composition & method & Eu2+ emission energy [eV] \\
\hline
CsI (Pm-3m, as the absorption less the Stokes shift) & experiment & 2.8 \\